CdIn₂Se₄ (α)
Gap: 1.51 eV

Zn0.92Cd0.08Se
Gap: 2.61 eV

K₂Cd₃Te₄
Gap: 2.26 eV

CdMoTeO₆
Gap: 3.59 eV

EuCdGeS₄
Gap: 2.5 eV

SrCdSnS₄
Gap: 2.05 eV

Li₂CdGeSe₄
Gap: 2.5 eV

Pb0.9Cd0.1I2
Gap: 2.4 eV

Zn0.1Cd0.9Te0.1S0.9
Gap: 2.16 eV

CdAs₂
Gap: 1.0 eV